CeInCu2
Band gap: 0 eV

CeTmS3
Band gap: 1.3 eV

cerium metal (Ce)
Band gap: 0 eV

CeRh
Band gap: 0 eV

CePtSi3
Band gap: 0 eV

cerium sesquicarbide
Band gap: 0 eV